Some typical values of the energy gap are 0 eV for SrRu2As2, 3.58 eV for Ba0.75Sr1.25ZnWO6, 0.93 eV for SrGa2Te4, 3.52 eV for Sr2ZnSn2OS6, 4.7 eV for SrLiAl3N4, 4.81 eV for Sr4Ta2O9, 0 eV for SrC6, 4.05 eV for Sr2Ni0.2Zn0.8TeO6, 0 eV for SrAuSi3 and 0.63 eV for SrAlSiH.